LiGe2N3 (Cmc21, at room temperature, by diffuse reflectance, on a powder) | experimental | optical gap 3.9 eV
NaF (Fm-3m, lowest absorption peak) | experimental | optical gap 10.6 eV
CuWO4 (P-1, from a fit that assumes an indirect gap, at room temperature, by optical absorption, on a single crystal) | experimental | optical gap 2.3 eV
Cd0.98Ga0.02O (Fm-3m, film, optical absorption) | experimental | optical gap 2.62 eV
C22F14 (P21/c, film, spectroscopic ellipsometry) | experimental | optical gap 1.78 eV
Rb2SnBr3Cl3 (Fm-3m, diffuse reflectance) | experimental | optical gap 3.14 eV
BaTeH2(OF2)2 (Pmn21) | experimental | optical gap 5.9 eV
ZnMoO4 (P2/c, at an unstated temperature, by optical absorption, on a powder of microcrystals) | experimental | optical gap 3.17 eV
ZnO (P63mc, film, optical transmission) | experimental | optical gap 3.27 eV
BaS3 (P-421m, give or take 0.1, at room temperature, from a Tauc plot of transmittance, on a polycrystalline film) | experimental | optical gap 2.6 eV
MoWS4 (P63/mmc, 1 layer, reflectance contrast at room temperature) | experimental | optical gap 1.87 eV
HoScO3 (Pnma, extrapolated as a direct gap, at an unstated temperature, by spectroscopic ellipsometry, on a film) | experimental | optical gap 5.95 eV